Reported measurements

## Na2PdC2 (P-3m1, powder)
Experimental results
unit cell: a = 4.464 Å

## B11H17C4 (P21/m, 293 K)
Experimental results
unit cell: 9.33 Å³ per atom

## Co3Sn2S2 (R-3m, shandite, hexagonal setting)
Experimental results
unit cell: a = 5.368 Å, c = 13.183 Å

## C14H24FeKN8 (I4/m, 298 K)
Experimental results
unit cell: a = 8.843 Å, c = 12.15 Å, 9.90 Å³ per atom